The bandgap of Cu3TiO4 is about 2.15 eV.

CrNbO4 is known to have a bandgap of 2.39 eV.

For Ti4Co2O, the bandgap is zero.

$E_g$(Gd3Ga5O12) = 5.7 eV.

Ba0.5Sr0.5Nb2O6 exhibits a bandgap of approximately 3.4 eV.

How wide is the bandgap in BiB2O4(OH)? It's around 4.28 eV.

What is the bandgap of BaZr0.5Sn0.5O3? It is about 4.2 eV.

BiNiO3 has a bandgap of 1.1 eV.

VO2 is a semiconductor whose bandgap is around 0.65 eV.

The accepted value for the bandgap of Bi2ZnOB2O6 is 3.03 eV.